What is the band gap of Cu2ZnSn0.1Ge0.9S4? It is around 2.2 eV.

Co0.6Zn0.4Fe2O4 is a semiconductor. Its band gap is 1.32 eV.

The band gap in lithium zinc nitride (LiZnN) amounts to 1.98 eV.

For zinc hydroxyfluoride (Zn(OH)F), Eg = 3.6 eV.

With a band gap of approximately 2.12 eV, CsZnErTe3 is a semiconductor.

It takes about 2.32 eV to lift an electron across the band gap of Zn0.88Mn0.12Te.

The valence and conduction bands of BaSrZnWO6 are separated by 3.5 eV.

Take the band gap of Zn3Ga2Te6 to be 1.53 eV.

CaMgZnN2 has a band gap of approximately 2.45 eV.

Zinc silicon arsenide has a 1.7 eV band gap.